Table 7. Bandgap of some solids
Material	E_g (eV)
Mn4Si7	0.6
CaMnO3	1.55
PdMn	0
Ti4MnBi2	0